Table 4. Bandgap of some solids
Material	$E_g$ (eV)
Cu₂BaSnSeS₃	1.8
SrGeOS₂	3.9
AgLaSiS₄ (P21/c)	3.33
Tl₃NbS₄	2.58
Cu₂SiS₃	2.56
AgSb0.3Bi2.7S5	0.6
bismuth sulfochloride	1.89
SnC₂(SN)₂	3.37
Ba₃In₂Cu₂S₂O₅	1.77
CsHfCuS₃	1.7